| Crystal | E_g (eV) |
|---|---|
| AgNb0.35Ta0.65O3 | 3.0 |
| Ag0.65Bi0.45I2 | 1.5 |
| AgBi(PS3)2 | 1.7 |
| Ag2F | 0 |
| CsAgSe4 | 1.63 |
| AgLu(MoO4)2 | 3.08 |